The bandgap of AgTe is around 0.73 eV. For silver aluminium diselenide (AgAlSe2), the bandgap is 2.55 eV. For Ag3Sn, the bandgap is zero. Silver bismuthate (AgBiO3)'s bandgap is 0.87 eV.